CsPbBr0.6Cl2.4 is known to have a bandgap of 2.79 eV. Ca2FeClO3 ($E_g$ = 2.19 eV) is a semiconductor. For Cs2PbI2Cl2, $E_g$ = 3.04 eV. What is the bandgap of Hg3Se2Cl2? It is around 3.2 eV. Pb4SCl6 is a semiconductor with a bandgap of about 2.5 eV. Cobalt dichloride (CoCl2) possesses a bandgap of around 3.35 eV.